The bandgap is 3.5 eV for PbSnF4 and 0.81 eV for C28H20F4N6.